Bandgap
- C20H6F12N2S2: 2.91 eV
- Cs2HgSe2(H2O)2: 2.4 eV
- lanthanum(III) hydride (LaH3): 1.87 eV
- Cu(OH)Cl: 2.4 eV
- C26H16: 1.4 eV
- C2H8CdI2N4S2: 3.83 eV
- monobasic potassium phosphate: 7.0 eV
- C14H14N2O2: 2.5 eV
- NH4H2PO4: 6.8 eV
- C4H4N6O5: 2.45 eV